Table 7. Band gap of some solids
Material	$E_g$ (eV)
InSb2S4Cl	1.8
Ga0.4In1.6Se3	2.04